Measured properties

[experimental] ScN (Fm-3m, film): Approximate highest AlN content at which metastable Sc1-xAlxN films sputtered at 600 degC stay single-phase rocksalt; above it they separate into rocksalt and wurtzite domains (a growth limit, not an equilibrium solubility): value = 60 mol% AlN